[lab-measured] InCuTe2 (I-42d, polycrystal): Upper bound on the solubility of Mn in place of In in CuIn1-xMnxTe2 annealed at 923 K (the limit lies between 5% and 7.5%): the lattice constant a falls linearly with Mn below this content and falls no further above it: value = 7.5 % of In sites